[measured] Ce2O3 (P-3m1, powder, hexagonal A-type, 300 K): B0', Vinet fit, quasi-hydrostatic: value = 5.2 1
[measured] LiBr (Fm-3m): F centre in LiBr (Br vacancy holding one electron): lattice-relaxation energy released in the optically excited state divided by the F-band absorption energy; a positive ratio, uncertain by about 5%, where values above about 0.25 go with quenched luminescence: value = 0.358 1
[measured] MgCO3 (R-3c): Anderson-Grüneisen parameter δT = (d ln α / d ln V)_T of magnesite, with α the volume thermal expansion coefficient, from P-V-T data up to 32 GPa and 2073 K; positive means that the expansion coefficient falls under compression, as (V/V0)^δT: value = 3.3 1
[measured] BaCa(CO3)2 (P321, powder, trigonal alstonite): B0' from third-order Birch-Murnaghan fit, 0-9 GPa: value = 4.4 1
[measured] NaCl (Fm-3m, powder, B1 rock salt, 300 K): first pressure derivative of isothermal bulk modulus at 0 GPa, fourth-order Birch-Murnaghan, KT0 fixed at 23.7 GPa: value = 5.14 1
[measured] La2O3 (P-3m1, powder): Pressure derivative dB/dP of the bulk modulus of A-type La2O3 at zero pressure, positive meaning stiffening under pressure (fit to volumes up to 9.7 GPa with B0 = 102 GPa; uncertainty 1.0): value = 9.8 1
[measured] SmFeO3 (Pnma, powder, orthorhombic perovskite): B0' from third-order Birch-Murnaghan fit: value = 4 1
[measured] TaN (P-62m): Pressure derivative of the bulk modulus, K0' = dK/dP at zero pressure, of hexagonal epsilon-TaN, from a third-order Birch-Murnaghan fit (K0 = 288 GPa) to cell volume against pressure; positive means stiffening on compression; uncertainty 0.5: value = 4.7 1
[measured] BaTiO3 (P4mm, 343 K): Peak relative permittivity, at the ferroelectric Curie point (343 K), of BaTiO3 ceramic with 20% of Ba replaced by Sr: value = 4483 1
[measured] BaO2 (I4/mmm, powder, 300 K): Relative volume change ΔV/V of BaO2 on going from I4/mmm to Cmmm at the first-order transition near 33.6 GPa, room temperature (negative: Cmmm is smaller, by 7%): value = -0.07 1
[measured] KBe2BO3F2 (R-3c, at 1064 nm): Birefringence (greatest less least principal refractive index) at 1064 nm of the R32 polymorph of KBe2BO3F2 (the R32 phase's own value, not a change from R-3c): value = 0.077 1
[measured] Mg0.83Fe0.17O (Fm-3m, NaCl-type (rocksalt), high-spin, 300 K): pressure derivative of K0T of high-spin state, Birch-Murnaghan fit: value = 3.28 1
[measured] Tl (P63/mmc, powder, 295 K): Axial ratio c/a of hcp Tl at 3.4 GPa and room temperature; it rises under pressure from 1.596 at ambient pressure, the c axis being less compressible than the a axis: value = 1.61 1
[measured] CaMgSi2O6 (C2/c, monoclinic clinopyroxene, 300 K): K0', third-order Birch-Murnaghan fit: value = 6.2 1
[measured] Mo (Im-3m, body-centred cubic): K' from ultrasonics: value = 4.46 1
[measured] SrTiO3 (Pm-3m, cubic perovskite, 300 K): K0', third-order Birch-Murnaghan, 0-9.5 GPa: value = 6.4 1
[measured] Al4C3 (R-3m, powder, 295 K): Pressure derivative of the bulk modulus, dB/dP at zero pressure (positive means stiffening under compression), from a Birch fit to quasi-hydrostatic pressure-volume data up to 6 GPa at room temperature, with B0 = 130 GPa; uncertainty 0.9: value = 4.6 1
[measured] Y2O3 (Ia-3, nanostructure, C-type cubic bixbyite, 300 K): B0', third-order Birch-Murnaghan: value = 3 1
[measured] Al2SiO5 (P-1, powder, 300 K): Pressure derivative dK/dP of kyanite's isothermal bulk modulus, from a third-order Birch-Murnaghan fit to 17.5 GPa with K0 = 192 GPa (positive means stiffening under pressure; uncertainty 1.1): value = 5.7 1
[measured] BN (F-43m, cubic zinc blende, 300 K): B0', Vinet fit: value = 3.62 1
[measured] CuI (F-43m, 120 K): Mode Grüneisen parameter of the zone-centre LO phonon at 120 K, -dln(frequency)/dln(V) (positive means the mode stiffens under pressure), from hydrostatic pressure shifts and a temperature-dependent bulk modulus from earlier work: value = 1.7 1
[measured] TiN (Fm-3m, powder): Mode Grüneisen parameter (-dln(frequency)/dln(volume)) of the transverse optical (TO) band in the Raman spectrum of rock-salt TiN, compressed up to about 60 GPa; positive means the frequency rises under compression; uncertainty 0.04: value = 0.93 1
[measured] CaRuO3 (Pnma, film): Orthorhombicity, the ratio of the two short axes (Pbnm b/a = 5.535 A / 5.359 A; 1.0318 in unstrained bulk), under epitaxial tensile strain of 0.745% along Pbnm [001] and 0.392% along [-110]: value = 1.0328 1
[measured] Mn (I-43m, powder, alpha-Mn): B0' at zero pressure, Vinet fit, earlier experiment: value = 4.6 1
[measured] Rb (Im-3m, powder, bcc (Rb-I), 300 K): K' from Vinet fit to bcc data below 7 GPa: value = 4.12 1
[measured] Si (Fd-3m, 295 K): elastoresistivity coefficient m12 (relative change of the resistivity along [100] per unit of tensile strain along [010], with the other strains zero; positive means that it rises) of n-type silicon, at room temperature: value = 58 1
[measured] KHF2 (I4/mcm): Pressure derivative of the bulk modulus, K' = dK/dP at zero pressure (positive: stiffens under compression), of tetragonal KHF2, from a third-order Birch-Murnaghan fit to cell volumes up to 12.3 GPa, with K0 = 25.1 GPa; uncertainty 1.9: value = 10 1
[measured] Sb (R-3m): Positional parameter z of Sb at site 6c (0,0,z), hexagonal axes, under a hydrostatic pressure of 2.66 GPa; the value itself, with 0.25 the simple cubic limit: value = 0.2379 1
[measured] CaO (Fm-3m, polycrystal): refractive index near 600 nm of the rock-salt phase compressed to 62 GPa (to 1%), against 1.837 at 1 atm: value = 1.893 1
[measured] N2 (Pa-3, 8 K): Mode Grüneisen parameter, -dln(frequency)/dln(volume), of the lower-frequency Tg libron of solid α-N2 at 8 K (positive: the frequency rises on compression); uncertainty ±0.10: value = 1.74 1
[measured] NaAlSi (P4/nmm, powder, 295 K): Fractional coordinate z of Si (site 2c, Al plane at z = 0) under a pressure of 2.2 GPa at room temperature (absolute value; up from 0.20999 at 0.25 GPa): value = 0.21234 1
[measured] Al2CdS4 (I-4, powder, 300 K): Axial ratio c/a of defect-chalcopyrite CdAl2S4 under 9.9 GPa of hydrostatic pressure (not biaxial strain), up from 1.82 at 1 atm: value = 1.84 1